CeCdAsO (P4/nmm) by measurement -> unit cell a = 4.191 Å
C7H4N (P21, 173 K) by measurement -> unit cell 10.79 Å³ per atom
CdF2 (Fm-3m) by measurement -> unit cell a = 5.388 Å
K4PbO4 (P-1) by measurement -> unit cell 20.79 Å³ per atom